LaCrGe₃ is a metallic conductor, and has no bandgap. Fe₂Ge₂Yb is a metallic conductor, and has no bandgap. SrGeOSe₂ is characterized by a bandgap of approximately 3.16 eV. For Co₂GeO₄, $E_g$ = 3.16 eV. The valence and conduction bands of Cu1.97Zn0.98Ge0.09Si0.93Se4 are separated by approximately 2.04 eV. $E_g$(Cs₂MgGe₃Se₈) = 2.04 eV. For Pb0.91Ge0.09Se, the bandgap is 0.28 eV. The bandgap of TiGe₂ is 0 eV, as it is metallic. Cu2.09Zn1.06Ge0.95Se4's bandgap is around 1.31 eV. GeTe is a semiconductor whose bandgap is approximately 0.7 eV.